| Material | Eg (eV) |
|---|---|
| CuLa3GeS7 | 2.57 |
| copper aluminum telluride (CuAlTe2) | 2.06 |
| Rb4CuSb2Cl12 | 0.9 |
| Ag1.5Cu1.5PS4 | 2.37 |